Band gap
- Th3N4: 1.7 eV
- B6Th: 0 eV